Some typical values of the band gap are 1.57 eV for Tl2Hg3Se4, 1.03 eV for Hg0.316Cd0.684Se, 1.65 eV for CsHgSbSe3, 0.84 eV for mercury chromium selenide (HgCr2Se4), 0.41 eV for Hg0.85Mn0.15Se and 2.0 eV for mercury indium sulfide.